Reported measurements

Experiment gives La2NiRuO6 (P21/c) a unit cell of a = 5.57 Å, b = 5.6 Å.
Experiment gives CsDyS2 (P63/mmc) a unit cell of c = 15.98 Å.
Experiments find that Ba2Si (Pnma) has a unit cell of a = 8.43 Å, b = 5.4 Å, c = 9.88 Å.
Experiment gives La3Re2O9 (P-1) a unit cell of 13.8 Å³ per atom.
Experiment gives UC10N4Cl4O2 (C2/c, 293 K) a unit cell of 24.0 Å³ per atom.
Experiment gives Ag2P2PdO7 (C2/c, 293 K) a unit cell of a = 15.74 Å, b = 5.72 Å, c = 8.19 Å.
Experiments find that MgRhSi (Pnma, powder, orthorhombic TiNiSi-type, Pnma setting) has a unit cell of a = 6.57 Å, b = 4.01 Å, c = 6.98 Å.
Experiments find that AgC2N3 (Pnma) has a unit cell of a = 16.13 Å, b = 3.61 Å, c = 5.98 Å, 14.5 Å³ per atom.
Experiments find that C15Bi2O15W3 (P-1) has a unit cell of a = 6.93 Å, b = 10.85 Å, c = 17.25 Å.
Experiment gives LaCu1.25As2 (I4/mmm) a unit cell of a = 4.1 Å, c = 20.22 Å.
Experiments find that Al1.958Fe0.042SiO5 (Pnnm) has a unit cell of a = 7.8 Å.
Experiment gives C8H4NO (P21/c, 296 K) a unit cell of 10.1 Å³ per atom.